Values from experiment

| formula | Néel temperature [K], measured |
|---|---|
| Tb4PdGa12 (Im-3m, by magnetic measurements, on a single crystal) | 16 |
| Cr (Im-3m, on a single crystal) | 311 |
| La2ZnIrO6 (P21/c) | 7.5 |
| GdSi2Au2 (I4/mmm) | 12 |
| FeP (Pnma, from a kink in the resistivity, on a single crystal) | 120 |
| NaGdO2 (I41/amd) | 2.4 |
| KCuF3 (I4/mcm) | 39 |
| TbNi2B2C (I4/mmm, of the Tb moments, by neutron scattering, for Tb) | 14.9 |
| EuCo2P2 (I4/mmm, of the Eu moments, from the heat capacity's peak, on a single crystal, for Eu) | 65.7 |
| Gd(BO2)3 (C2/c) | 1.1 |
| DyIr2Si2 (I4/mmm, give or take 3, of the Dy moments, for Dy) | 40 |
| Er2BiO2 (I4/mmm, from a kink in the magnetisation, on a powder) | 3 |
| DySiPt (Pnma) | 8.2 |
| Dy2S3 (Pnma, the upper of two transitions) | 11.4 |
| Tb (P63/mmc, into a helix that becomes ferromagnetic below 221 K) | 229 |
| MnC2(SN)2 (C2/m, from the magnetic susceptibility, on a powder) | 28 |
| CeMn2Ge2 (I4/mmm, roughly, of the Mn moments, with a net ferromagnetic moment only below 318 K, by neutron diffraction, on a powder, for Mn) | 417 |
| EuPdGa3 (Cmcm, by magnetic susceptibility) | 23 |
| BiCePt (F-43m) | 1.1 |
| CaFe(SiO3)2 (C2/c, by adiabatic calorimetry, on a synthetic sample) | 34.5 |
| NiNpSn (Pnma, of the Np moments, for Np) | 37 |
| CeAuBi2 (P4/nmm, from the heat capacity, on a single crystal) | 19 |
| CeGaPd (Pnma) | 1.8 |
| PrZnPO (R-3m, by magnetic susceptibility) | 2.2 |